For SrFe4Sb12, the band gap is zero. RuSb2 possesses a band gap of around 0.3 eV. The conduction band of Cs4CuSb2Cl12 lies 1.0 eV above its valence band. USbTe has no band gap: it is a metal. $E_g$(CeSbSe2O) = 0.6 eV. The band gap in CrSb2 amounts to around 0.16 eV. What is the band gap of LaSb? It has none, as it is a metal. The band gap is 2.34 eV in TlSbP2S6, against 1.6 eV in Cs3Sb. Bi0.6Sb1.4Te3 exhibits a band gap of 0.18 eV.